Table 3. Bandgap of some solids
Material	Eg (eV)
zinc monoxide (ZnO)	3.35
potassium tetratitanate	3.54
Sn3PO5F	3.62
LaGaS2O	3.0
BaPd(IO3)4	1.97
SrNb2V2O11	2.01